Table 3. Band gap of some solids
Material	$E_g$ (eV)
InAs0.4Sb0.6	0.1
Cs3Bi0.96Sb1.04Br9	2.47
Sm4GaSbS9	2.23
Ga0.832In0.168As0.134Sb0.866	0.56
Bi1.1Sb0.9Te2S	0.36
LaSb2	0